Dicerium tritelluride is a semiconductor. Its bandgap is 1.2 eV.

With a bandgap of approximately 1.53 eV, Zn₃Ga₂Te₆ is a semiconductor.